Measurements on KAlSiO4 (P63, powder, 293 to 1123 K) yield a linear thermal expansion coefficient of 12 10⁻⁶/K.

Measurements on MgScAlO4 (R-3m, in the basal plane, 273 K) yield a linear thermal expansion coefficient of 5.837 10⁻⁶/K.

By experiment, one obtains for Zr2Co0.176Ni0.824 (I4/mcm, along c, 303 to 573 K) a linear thermal expansion coefficient of 11 10⁻⁶/K.

By experiment, one obtains for LiGaTe2 (I-42d, powder, chalcopyrite, in the basal plane, 303 to 563 K) a linear thermal expansion coefficient of 19.1 10⁻⁶/K.

By experiment, one obtains for SiC (P63mc, 4-layer polytype, along c, 300 K) a linear thermal expansion coefficient of 2.494 10⁻⁶/K.

By experiment, one obtains for Fe0.9934Ti0.0018Mn0.0028S1.002 (P4/nmm, in the basal plane, 293 to 453 K) a linear thermal expansion coefficient of 13.6 10⁻⁶/K.

By experiment, one obtains for BiVO4 (C2/c, ceramic, monoclinic, 298 to 508 K) a linear thermal expansion coefficient of 4.664 10⁻⁶/K.

By experiment, one obtains for Y5.64Yb0.3Er0.06WO12 (R-3, along c, 303 to 573 K) a linear thermal expansion coefficient of 8.71 10⁻⁶/K.

By experiment, one obtains for ZrB2 (P6/mmm, powder, along c, 300 K) a linear thermal expansion coefficient of 5.9 10⁻⁶/K.

By experiment, one obtains for LiBr (Fm-3m, 295 K) a linear thermal expansion coefficient of 48.9 10⁻⁶/K.

By experiment, one obtains for BaGa4Se7 (Pc, along b, 293 to 573 K) a linear thermal expansion coefficient of 10.76 10⁻⁶/K.

By experiment, one obtains for P (Cmce, powder, A17 orthorhombic, along b, 298 to 750 K) a linear thermal expansion coefficient of 12.08 10⁻⁶/K.